| Compound | Eg (eV) |
|---|---|
| Cu2CdSiS4 | 2.45 |
| Cd0.56Mg0.44Se | 2.7 |
| Rb2Au2Cd2S4 | 2.81 |
| CdCl2 | 6.4 |
| Cd(LuS2)2 | 2.5 |
| CdCr2S4 | 1.6 |
| Cd3As1.32P0.68 | 0.23 |
| CdGa2O4 | 3.5 |
| SrCd2P2 | 1.29 |
| Ca2CdP2 | 1.98 |